Ag2Mo2O7's band gap is 2.63 eV.

The valence and conduction bands of AgIn0.95Sn0.05O2 are separated by 2.05 eV.

It takes approximately 2.43 eV to lift an electron across the band gap of K2Ag2Sn2S6.

What is the band gap of Pb10Ag3Sb11S28? It is 1.39 eV.

For Ag4Ge, the band gap is zero.

What is the band gap of EuAgSeF? It is 2.11 eV.